Ba3Sc0.5In1.5O5Cu2S2 has a 2.09 eV band gap. Going from BaFMgBi to Ba0.75Sr1.25ZnWO6, the band gap rises from 0.9 eV to 3.58 eV. BaPtSi₃ is a metallic conductor, and has no band gap. BaFe₂Se₃ and Ba₂AsSbSe₅ have band gaps of 0.25 and 1.43 eV, respectively. Another example is Ba₂WO₅, with a band gap of about 3.9 eV. BaPt₂Sb₂ is a metal, with no band gap. MnB has a band gap of 0 eV. It is a metal. SnB₂O₃F₂ has a 5.1 eV band gap.